| Crystal | Eg (eV) |
|---|---|
| BiB₂O₄(OH) | 4.28 |
| YVSe₂O₈ | 2.7 |